Energy gap
- ZrAs: 0 eV
- In0.99Ga0.01As: 0.41 eV